Table 2. Band gap of some solids
Material	Eg (eV)
Ga0.2In0.8Sb	0.23
Li₅GaSe₄	3.2
Ga₄SnS₇	3.1
GaCuO₂ (Pna21)	1.47
Ga₄Fe₃	0
AgGaTe₂	1.32
CaGa₂S₄	4.2
HgGaInS₄	2.41
BaGa₂GeSe₆	2.22
Zn0.9Ge0.9Ga0.2N2	3.05